CsIn0.33W1.67O6
Band gap: 3.5 eV

tungsten disulfide
Band gap: 1.35 eV

silver(I) tungstate (Ag₂WO₄)
Band gap: 3.21 eV

Sr₂CaWO₆
Band gap: 3.6 eV

BiYWO₆
Band gap: 2.71 eV

tungsten(VI) oxide
Band gap: 2.7 eV